Values from experiment

formula & method & unit cell \\
\hline
C4H5N3S (P-1, 113 K) & experiment & a = 6.456 Å, b = 6.558 Å, c = 6.791 Å \\
H6C6SN2 (P21/c, 100 K) & experiment & 10.68 Å³ per atom \\
NaCoH2C3O7 (P21/c, 293 K) & experiment & 11.28 Å³ per atom \\
C4H2P2OCl4 (P-421m, 193 K) & experiment & a = 9.043 Å, c = 6.239 Å, 19.62 Å³ per atom \\